The conduction band of Ba₃Ta₂Se₉ lies about 1.6 eV above its valence band.

What is the band gap of BaPrCuS₃? It is about 2.1 eV.

Barium silicide (BaSi₂) exhibits a band gap of approximately 1.3 eV.

BaBiClO₂ is a wide-gap material whose band gap is 3.71 eV.

$E_g$(BaLa₂ZnO₅) = 4.7 eV.

The band gap of Ba₅In₄Bi₅ is 0 eV, as it is metallic.

Ba0.35Sr0.65Si2 is known to have a band gap of about 1.15 eV.

How wide is the band gap in Ba3Sn0.87Bi2.13Se8? It's 0.79 eV.

Another example is Ba0.999Eu0.001ClI, with a band gap of 6.26 eV.

Ba₂As₂S₅ possesses a band gap of about 2.02 eV.